Laboratory data

Ti0.94Fe0.06O2 (P42/mnm, film, spectroscopic ellipsometry at room temperature) by measurement -> optical gap 3.4 eV
WS2 (P63/mmc, monolayer, 2H monolayer, photoluminescence, 280 K) by measurement -> optical gap 2.04 eV
MoSe2 (P-6m2, film, 1 layer, photoluminescence peak) by measurement -> optical gap 1.55 eV
Na3VS4 (P-421c, roughly, at an unstated temperature, by diffuse reflectance, on a powder) by measurement -> optical gap 2.1 eV
BiI3 (R-3, film, rhombohedral R-3, UV-Vis transmittance) by measurement -> optical gap 1.71 eV
Zn3N2 (Ia-3, film, cubic anti-bixbyite, optical transmittance and reflectance) by measurement -> optical gap 1.35 eV
Cs2SnIBr5 (Fm-3m, UV-vis-NIR absorption edge) by measurement -> optical gap 2.36 eV
Ba2Mg(BO2)6 (R-3, UV transmission cut-off) by measurement -> optical gap 6.97 eV
ZnSc2S4 (Fd-3m, at 300 K, by optical measurement) by measurement -> optical gap 2.1 eV
Sr2TiO4 (I4/mmm, from a Tauc plot for an indirect gap, at an unstated temperature, by diffuse reflectance, on a powder) by measurement -> optical gap 3.46 eV
CsPb2Cl5 (I4/mcm, from a direct Tauc plot, at an unstated temperature, by optical absorption, on a thin single-crystal plate) by measurement -> optical gap 4.27 eV
Cd0.977Al0.023O (Fm-3m, film, optical transmission) by measurement -> optical gap 2.2 eV